Band gap
- Na₃Si₁₇: 0 eV
- SiP: 1.71 eV